Gap
- Sc(IO₃)₃: 4.52 eV
- Ti(SnO₂)₂: 1.5 eV
- Ba₂ScSbO₆: 4.2 eV
- BaY₂NiO₅: 2.3 eV